| Crystal | $E_g$ (eV) |
|---|---|
| LaHfO2N | 3.35 |
| LaPb3 | 0 |
| La4Sb3 | 0 |
| LaBiFe2O6 | 2.17 |